| Compound | E_g (eV) |
|---|---|
| thallium indium ditelluride | 0.86 |
| Bi₂Te₂Se | 0.3 |
| rubidium hexachlorotellurate(IV) | 2.38 |
| Tl₂InGaTe₄ | 0.88 |